YbNi2Ge2 (I4/mmm) | experimental | Sommerfeld coefficient 136 mJ/(mol K²)